Table 2. Band gap of some solids
Material	$E_g$ (eV)
NaBiMoWO8	3.24
SnMo6Se8	0
neptunium nitride	0
Y3Si5N9O	4.0
BaSi2O2N2	6.6
Sr3BiN	0.89